SnS1.4Se0.6 has a 1.65 eV band gap. Ruthenium diselenide is a semiconductor whose band gap is approximately 0.9 eV. LaS0.108Se0.892F is a semiconductor with a band gap of around 2.23 eV. The conduction band of Ag2BaSiSe4 lies approximately 1.83 eV above its valence band. The accepted value for the band gap of palladium monoselenide (PdSe) is 0.2 eV. With a band gap of 2.02 eV, Cs2FeP2Se6 is a semiconductor. Going from Bi2Te2.1Se0.9 to dineodymium triselenide (Nd2Se3), the band gap rises from 0.33 eV to 1.6 eV. In2Mo15Se19 has a band gap of 0 eV. It is a metal. BiPdSe has no band gap: it is a metal.